Band gap
- lanthanum aluminum germanide: 0 eV
- lanthanum monosilicide (LaSi): 0 eV
- lanthanum gallate: 4.4 eV
- LaRu2Si2: 0 eV
- CuLa3GeS7: 2.57 eV
- La3Ni4Si4: 0 eV